| Material | E_g (eV) |
|---|---|
| Bi2Mo3O12 | 2.88 |
| CuNb2O6 | 1.9 |
| Sr4Ta2O9 | 4.81 |
| BaTi2O5 | 3.4 |
| Ti0.95Sb0.05O2 | 3.1 |
| NiAl2O4 | 3.34 |
| Ba1.25Sr0.75ZnWO6 | 3.34 |
| AgInO2 | 1.92 |
| Zn0.5Mg0.5Ga2O4 | 4.75 |
| Bi2Zr2O7 | 2.27 |